Band gap
- Sr1.31Pb0.69GeSe4: 1.65 eV
- LaFS0.11Se0.89: 2.23 eV